Ag7PbP3S12 (Eg = 2.09 eV) is a semiconductor.

LuMo6S8 is a metal (Eg = 0 eV).

What is the forbidden gap of Cu2ZnSn0.5Ge0.5S4? It is 1.94 eV.

Tl3VS4 is a semiconductor with a forbidden gap of approximately 1.8 eV.

For Tl2GeS3, the forbidden gap is around 2.3 eV.

CsZnAgS2 is known to have a forbidden gap of 2.12 eV.

Sn3Se5S is a semiconductor whose forbidden gap is approximately 1.41 eV.

La3AsS5Br2's forbidden gap is around 2.83 eV.

The forbidden gap of CuBiS2 is about 1.65 eV.

CsCu5S3 is a semiconductor with a forbidden gap of approximately 1.41 eV.